CeAlPd has no band gap: it is a metal. For cerium orthoniobate (CeNbO4), Eg = 3.25 eV. What is the band gap of CeMo2Si2C? It has none, as it is a metal. The band gap of cerium mononitride is 0 eV, as it is metallic. CeIr2 is a metallic conductor, and has no band gap. The valence and conduction bands of CeV2BiO8 are separated by approximately 1.69 eV. CeNiGe3 is a metal, with no band gap. CeIr2Si2 is a metal, with no band gap. Cerium monoantimonide (CeSb) has no band gap: it is a metal. CeRh2 is a metallic conductor, and has no band gap.